What is the band gap of tantalum nickel sulfide? It is approximately 0.27 eV. Sr4Ta2O9's band gap is 4.81 eV.